The band gap in Cs2SnCl2.97Br3.03 amounts to approximately 3.59 eV.

Cs(SbS2)2 has a band gap of about 2.05 eV.